Reported measurements

In the laboratory, Ag2O (Pn-3m, roughly, from a Tauc plot that assumes an indirect gap, at an unstated temperature, by diffuse reflectance, on a powder) shows an optical gap of 1.3 eV.